UAs has no bandgap: it is a metal. Ni2SnU2 is a metal ($E_g$ = 0 eV). The bandgap of TmNiSb is 0.26 eV. TmTe is a narrow-gap material. Its bandgap is about 0.3 eV. How wide is the bandgap in TmVO4? It's approximately 3.7 eV. TmMo6Se8 has no bandgap: it is a metal. The conduction band of TmCrO3 lies 3.29 eV above its valence band. Another example is TlGaSnSe4, with a bandgap of about 1.95 eV. For K8Na3Tl13, the bandgap is zero. Consider Tl2SnSe3, which has a bandgap of 1.3 eV.